Table 3. Energy gap of some solids
Material	Eg (eV)
K2PtI6	1.36
K(NiS)2	0
KHfCuS3	1.7
KSc(SeO3)2	5.4
KHg	0
K0.3MoO3	0.15